Laboratory data

When Tb3Ag4Sn4 (Immm, powder) is measured, the unit cell is a = 4.55 Å, b = 7.303 Å, c = 15.158 Å. Researchers measured MgH2SO5 (C2/c) and found that its unit cell is 9.88 Å³ per atom. Researchers measured ScClO (Pmmn, 295 K) and found that its unit cell is a = 3.466 Å. Researchers measured BaAg2GeS4 (I-42m) and found that its unit cell is a = 6.828 Å, c = 8.017 Å, 23.36 Å³ per atom. Researchers measured Na0.94Ti0.5Ni0.5O2 (R-3m, O3-type layered, hexagonal setting, 300 K) and found that its unit cell is a = 3.004 Å, c = 16.123 Å. Researchers measured TiO2 (C2/m, nanostructure) and found that its unit cell is a = 12.274 Å, b = 3.78 Å, c = 6.573 Å. When Nb0.936Sc0.06Al3.004 (I4/mmm) is measured, the unit cell is a = 3.842 Å, c = 8.618 Å. Researchers measured Nb2Te4O13 (P-1) and found that its unit cell is 14.45 Å³ per atom. When Fe2AlB2 (Cmmm, powder) is measured, the unit cell is a = 2.923 Å, b = 11.027 Å, c = 2.865 Å. Researchers measured Gd3WO6Cl3 (P63/m) and found that its unit cell is a = 9.126 Å, c = 5.267 Å. When CoS2 (Pa-3, powder, pyrite) is measured, the unit cell is a = 5.529 Å. When LiAg2P3H2O10 (P-1) is measured, the unit cell is 11.97 Å³ per atom. When Sr8In4Cu3N5 (Immm) is measured, the unit cell is a = 3.816 Å, b = 12.437 Å, c = 18.902 Å, 22.43 Å³ per atom. Researchers measured ScRh2Ga (Fm-3m, polycrystal) and found that its unit cell is a = 6.192 Å. Researchers measured H9C6N2Cl (P21/c, 120 K) and found that its unit cell is 9.55 Å³ per atom. When C4H5O2 (P-1, 213 K) is measured, the unit cell is 9.46 Å³ per atom.